CuY₃GeS₇ is a semiconductor. Its forbidden gap is approximately 2.12 eV.

Cu0.735Ga0.71Ge0.285S2 has a forbidden gap of 2.11 eV.